Reported measurements

composition, source, elastic constant C44 [GPa]
"Bi12TiO20 (I23, 295 K)", experimental, 25
Ni3Ge (Pm-3m), experimental, 103
"Xe (Fm-3m, 10 K)", experimental, 2.95
"Ge (Fd-3m, at room temperature, by ultrasonic waves, on a single crystal)", experimental, 67.1
NiAl (Pm-3m), experimental, 116
Cu0.972Au0.028 (Fm-3m), experimental, 73.9
"CdTe (F-43m, at room temperature, on a single crystal)", experimental, 20.2
Fe0.99Mg0.01CO3 (R-3c), experimental, 41
"Tl (P63/mmc, 300 K)", experimental, 7.26
"V0.825Cr0.175 (Im-3m, 298 K)", experimental, 43.97
Tl3AsSe3 (R3m), experimental, 8.15
"RbCl (Fm-3m, 295 K)", experimental, 4.7
KNO3 (Pnma), experimental, 8.35
"V (Im-3m, 298 K)", experimental, 43.36
BaIF (P4/nmm), experimental, 19.2
GaPO4 (P3121), experimental, 38.01